Gap
- SiSbTe₃: 0.6 eV
- Ca₃SiO: 0.87 eV